SrCu2Sb2 is a metal, with no gap.

The conduction band of Sr3Ti2O5F4 lies approximately 3.51 eV above its valence band.

SrFBiS2 is a semiconductor whose gap is approximately 1.07 eV.

Sr0.95Ti0.995Cu0.005O3 is a wide-gap material with a gap of 3.3 eV.

SrIr2 has no gap: it is a metal.

Sr3GeOS4 ($E_g$ = 4.1 eV) is a wide-gap material.